CuBaSiTe₃ has a band gap of 1.65 eV. What is the band gap of CePtSi₂? It has none, as it is a metal. Ce₆Si₄S₁₇ is a semiconductor whose band gap is 2.56 eV. Consider bismuth silicon oxide, which has a band gap of 3.25 eV. CZSiS (Cu₂ZnSiS₄) is a wide-gap material whose band gap is approximately 3.04 eV. E_g(cadmium silicon diphosphide (CdSiP₂)) = 2.2 eV. Take the band gap of iron silicon sulfide (Fe₂SiS₄) to be 1.54 eV. Co₂MnSi is a metal, with no band gap. Take the band gap of Li₂In₂SiSe₆ to be approximately 2.54 eV. The band gap of SrSi₆N₈ is 3.6 eV.